Table 6. Forbidden gap of some solids
Material	E_g (eV)
Tl3Bi3(PS4)4	1.88
Li2EuGeS4	2.54
cobalt sulfoantimonide (CoSbS)	0.69
Rb2Sn4S9	2.56
SnS0.83Se1.17	1.53
NaSn0.5Fe0.5S2	1.5
manganese disulfide (MnS2)	2.0
TlNi2S2	0
Zn4In2S7	2.79
CrAg(PS3)2	1.32